When NaCl (Fm-3m, lowest absorption peak) is measured, the optical gap is 7.9 eV.

Researchers measured Mo2SeS3 (P63/mmc, 1 layer, photoluminescence) and found that its optical gap is 1.79 eV.

Researchers measured MgGeO3 (Pbca, polycrystal, diffuse reflectance, 295 K) and found that its optical gap is 5.68 eV.

When InSe (R3m, few layer, 5 layers, gamma, layered, photoluminescence, 300 K) is measured, the optical gap is 1.48 eV.

When Cs3Sb2Cl9 (Pnma, orthorhombic beta phase, UV-vis absorption) is measured, the optical gap is 2.86 eV.

When LaCl3 (P63/m, luminescence excitation spectrum, 10 K) is measured, the optical gap is 6.53 eV.

When WS1.3Te0.7 (R3m, nanostructure, 1 layer, photoluminescence, 295 K) is measured, the optical gap is 1.75 eV.

Researchers measured Cd0.6Ni0.4O (Fm-3m, film, optical transmittance) and found that its optical gap is 2.69 eV.

Researchers measured NaNO2 (Imm2, optical absorption edge (Verkhovskaya and Sonin 1967), 293.15 K) and found that its optical gap is 3.14 eV.

When RbIO3 (R3m, at an unstated temperature) is measured, the optical gap is 4.0 eV.

When GaSe (P-6m2, monolayer, single tetralayer (Se-Ga-Ga-Se), cathodoluminescence) is measured, the optical gap is 3.3 eV.

When CsBe2BO3F2 (R32, UV absorption edge) is measured, the optical gap is 8.23 eV.

When Ga1.99Si0.01O3 (C2/m, doped, monoclinic beta, HAXPES) is measured, the optical gap is 4.97 eV.

Researchers measured RbAuCl4 (C2/c, powder, layered ABX4 type, monoclinic, powder absorption spectroscopy) and found that its optical gap is 2.37 eV.

Researchers measured PbWO4 (I41/a, Urbach fit of room-temperature absorption edge) and found that its optical gap is 3.8 eV.

Researchers measured Sn0.995Co0.005O2 (P42/mnm, nanostructure, diffuse reflectance, 295 K) and found that its optical gap is 3.44 eV.

Researchers measured CsTl0.9Cl3 (Fm-3m, optical transmission) and found that its optical gap is 2.5 eV.

When Bi2Se3 (R-3m, few layer, 4 layers, tetradymite-type layered, optical absorption) is measured, the optical gap is 0.58 eV.

Researchers measured Cs2TiBr6 (Fm-3m, powder, vacancy-ordered double perovskite, cubic, optical absorption) and found that its optical gap is 1.81 eV.

Researchers measured Cs2SnCl6 (Fm-3m, diffuse reflectance) and found that its optical gap is 4.66 eV.

Researchers measured Cs2NaYI6 (P21/c, powder, diffuse reflectance) and found that its optical gap is 3.65 eV.

Researchers measured Bi2Se3 (R-3m, few layer, 6 layers, tetradymite-type, 6 quintuple layers, optical absorption) and found that its optical gap is 0.5 eV.

When CdO (Fm-3m, film, optical transmittance) is measured, the optical gap is 2.67 eV.

Researchers measured In1.985Hf0.015O3 (Ia-3, film, optical transmission) and found that its optical gap is 3.85 eV.